For Cs3BAs2, $E_g$ = 1.8 eV.

BaAlBO3F2 has a 7.52 eV forbidden gap.